With a band gap of approximately 3.02 eV, Sr0.95La0.05TiO3 is a wide-gap material. For Rb1.54Cu0.77Ti7.23O16, the band gap is 2.35 eV.